| Compound | Eg (eV) |
|---|---|
| CuCd₂InSe₄ | 1.05 |
| MnCd₄Te₅ | 1.72 |
| Cu2CdGeS0.8Se3.2 | 1.45 |
| Cu₂CdGeS₄ | 2.05 |
| Cd3As1.32P0.68 | 0.23 |
| CdMo₆S₈ | 0 |